The band gap of KCeSe4 (1.59 eV) is narrower than that of KInSnS4 (2.3 eV).

With a band gap of approximately 1.0 eV, Na2KSb is a semiconductor.

For KCdCO3F, $E_g$ = 5.11 eV.

What is the band gap of KAgPSe3? It is about 2.39 eV.

The conduction band of K0.3MoO3 lies around 0.15 eV above its valence band.